Laboratory data

When C6N6O3 (P21/c, 293 K) is measured, the unit cell is a = 13.639 Å, b = 8.899 Å, c = 6.925 Å.